The band gap is 2.3 eV for KInSnS₄, 0 eV for YIn₃, 0 eV for U₂Pd₂In, 2.62 eV for BaIn₂Se₄, 0.88 eV for Tl₂InGaTe₄, 3.24 eV for Cs₂InP₂S₇, 0.25 eV for SrIr₄In₂Ge₄, 2.73 eV for InGaS₃, 3.26 eV for Zn₃GaInS₆ and 2.19 eV for Ga0.8In1.2Se3.